| Compound | $E_g$ (eV) |
|---|---|
| vanadium aluminium carbide (V2AlC) | 0 |
| CuH3C4IN | 2.28 |